Reported measurements

Experiments find that Ce2O3 (P-3m1, powder, hexagonal A-type, 300 K) has a bulk modulus of 107 GPa.
Experiments find that BN (P63/mmc, powder, hexagonal layered, AA' stacking, 300 K) has a bulk modulus of 27 GPa.
Experiments find that Gd2Zr2O7 (Fd-3m, powder) has a bulk modulus of 156 GPa.
Experiments find that TaC0.994 (Fm-3m) has a bulk modulus of 344 GPa.
Experiment gives RbI (Fm-3m, 4.2 K) a bulk modulus of 13 GPa.
Experiments find that Zn0.98Mn0.02O (P63mc, doped, wurtzite (B4), 300 K) has a bulk modulus of 157 GPa.
Experiments find that TaP (I41md) has a bulk modulus of 225 GPa.
Experiments find that LiCrO2 (R-3m, powder, 300 K) has a bulk modulus of 161 GPa.
Experiment gives KClO4 (Pnma, powder, orthorhombic) a bulk modulus of 21 GPa.
Experiments find that YFe4P12 (Im-3, powder) has a bulk modulus of 144 GPa.
Experiment gives Y0.992La0.008As0.994P0.006O4 (I41/amd, 295 K) a bulk modulus of 142 GPa.
Experiment gives CaGeO3 (Pnma, orthorhombic perovskite) a bulk modulus of 194 GPa.
Experiment gives B13C2 (R-3m, trigonal boron carbide, ordered, 293 K) a bulk modulus of 239 GPa.
Experiment gives CuAlS2 (I-42d, 300 K) a bulk modulus of 99 GPa.
Experiment gives Mg0.982Mn0.018O2H2 (P-3m1) a bulk modulus of 44 GPa.
Experiment gives NpSn3 (Pm-3m, 295 K) a bulk modulus of 72 GPa.